What is the band gap of TlSbP2Se6? It is around 1.68 eV. Ba2AsSbSe5 is a semiconductor. Its band gap is 1.43 eV. Cu1.96Zn0.99Ge0.28Si0.74Se4 exhibits a band gap of 1.86 eV. Ba2GaSe4 ($E_g$ = 1.63 eV) is a semiconductor. How wide is the band gap in Zn0.33Cd0.67Se? It's around 1.99 eV. La2Mn2Se2O3 exhibits a band gap of 1.38 eV. LiCu3TiSe4 ($E_g$ = 1.86 eV) is a semiconductor. $E_g$(CsInSn2Se6) = 1.78 eV. Take the band gap of Gd4O4Se3 to be 1.46 eV. $E_g$(Ba2As2S4.8Se0.2) = 1.92 eV.